Experimental results

## Cr2Se3 (R-3, polycrystal)
Experimental results
transverse speed of sound: 2.5 km/s

## Cu (Fm-3m, polycrystal)
Experimental results
transverse speed of sound: 2.33 km/s

## NaBr (Fm-3m, 298 K)
Experimental results
transverse speed of sound: 1.885 km/s

## Te (P3121, polycrystal, 98% dense)
Experimental results
transverse speed of sound: 1.41 km/s